{"formula": "V (Im-3m, polycrystal, 295 K)", "source": "measured", "longitudinal speed of sound [km/s]": 5.93}
{"formula": "Ca3Cr2(SiO4)3 (Ia-3d)", "source": "measured", "longitudinal speed of sound [km/s]": 8.6}
{"formula": "Gd2Zr2O7 (Fm-3m, 98.25% dense)", "source": "measured", "longitudinal speed of sound [km/s]": 6.026}
{"formula": "Pd (Fm-3m, polycrystal)", "source": "measured", "longitudinal speed of sound [km/s]": 4.68}